Table 6. Band gap of some solids
Material	Eg (eV)
CuInSnSe4	0.71
Cu0.665Ga0.635Ge0.36S2	2.28